Table 8. Band gap of some solids
Material	$E_g$ (eV)
Tl₄CdI₆	2.8
Pb3.0SBr2.6I1.5	2.33